Y4S3(Si2O7) and HoNbO4 have band gaps of 3.6 and 4.93 eV, respectively.

Nb2O5 (E_g = 3.4 eV) is a wide-gap material.

With a band gap of 4.3 eV, Eu2O3 is a wide-gap material.

Gd3Ga5O12 possesses a band gap of about 5.7 eV.

Consider ZnBaOS, which has a band gap of about 3.9 eV.